Experimental results

composition & method & value [meV per % strain] \\
\hline
InSe (P-6m2, film, 5 layers): Decrease of the band gap (photoluminescence peak) of 5-layer InSe per 1% of biaxial tensile strain in the (0001) plane (positive means the gap narrows under tension; uncertainty 20 meV per %) & experiment & 195 \\